- CsCl (Pm-3m): static permittivity (lab-measured) 7.2
- C10H8 (P21/c, middle principal value, 295 K): static permittivity (lab-measured) 2.9
- LiTaO3 (R3c, along c, 296 K): static permittivity (lab-measured) 41
- Al2O3 (R-3c, alpha, corundum, in the basal plane): static permittivity (lab-measured) 9.4
- Bi0.3Y0.7VO4 (I41/amd): static permittivity (lab-measured) 19
- Ba2LaSbO6 (R-3, polycrystal): static permittivity (lab-measured) 16
- MgAl2O4 (Fd-3m, polycrystal, 96.6% dense, 295 K): static permittivity (lab-measured) 7.9
- EuTiO3 (I4/mcm, perovskite, 10 K): static permittivity (lab-measured) 405
- Ba4SrTa4O15 (P-3m1): static permittivity (lab-measured) 33
- PbZr0.5Ti0.5O3 (P4mm, 298 K): static permittivity (lab-measured) 641
- I (Cmce, least principal value, 295 K): static permittivity (lab-measured) 3
- Sr2ZnSi2O7 (P-421m, polycrystal): static permittivity (lab-measured) 8.4
- Ca2CoSi2O7 (P-421m, in the basal plane): static permittivity (lab-measured) 12
- Sc0.20Al0.80N (P63mc, film, wurtzite, along c, 300 K): static permittivity (lab-measured) 15
- GaN (P63mc, in the basal plane): static permittivity (lab-measured) 9.4
- HfPbO3 (Pbam, powder): static permittivity (lab-measured) 90